| Material | $E_g$ (eV) |
|---|---|
| BiRhO3 | 1.3 |
| Zn4B6O13 | 5.8 |